Ti0.9688V0.0312O2 is known to have a band gap of 3.22 eV. TiOF2 exhibits a band gap of around 2.97 eV.